Values from experiment

According to lab measurements, Mn2VAl (Fm-3m, roughly, by magnetisation measurements) has a Curie temperature of 760 K.
According to lab measurements, CrBr3 (R-3, roughly, by SQUID magnetometry, on single crystals) has a Curie temperature of 32 K.